| Compound | E_g (eV) |
|---|---|
| AgTh2 | 0 |
| ThGa4Co | 0 |
| Th3As4 | 0.43 |
| ThNi2B2C | 0 |